What is the band gap of K₂PtI₆? It is around 1.36 eV.

What is the band gap of K₂ZnSn₂Se₆? It is approximately 1.71 eV.

What is the band gap of K₄Hf₃Se₁₄? It is around 2.02 eV.

For KLaGeS₄, E_g = 3.4 eV.

KAgCdS₂ (E_g = 1.92 eV) is a semiconductor.

KIO₃ has a band gap of about 4.02 eV.